The energy gap in ZnAs2 amounts to 0.92 eV.

The accepted value for the energy gap of Sr(ZnSb)2 is approximately 0.27 eV.

ZnSiAs2 is characterized by an energy gap of approximately 1.7 eV.

The energy gap in CuAgZnSnS4 amounts to about 1.4 eV.

LaZn11 is a metallic conductor, and has no energy gap.

Eg(SrZnSiSe4) = 1.93 eV.